| Crystal | Band gap (eV) |
|---|---|
| SiBiTe₃ | 0.25 |
| CaAl₂Si₂ | 0 |
| Ru₂Si₃ (orthorhombic) | 1.08 |
| Ag₈SiSe₆ | 0.97 |